Table 5. Bandgap of some solids
Material	$E_g$ (eV)
W2Zr	0
La3WO6Cl3	3.84